Gadolinium orthochromite (GdCrO₃)'s energy gap is 3.21 eV. The conduction band of KGd(WO₄)₂ lies about 4.3 eV above its valence band. Gd₄GaSbS₉ ($E_g$ = 2.41 eV) is a semiconductor. GdScS₃ exhibits an energy gap of 2.1 eV. With an energy gap of 3.5 eV, gadolinium titanate (Gd₂Ti₂O₇) is a wide-gap material. Gd₂SO₂ possesses an energy gap of approximately 4.6 eV.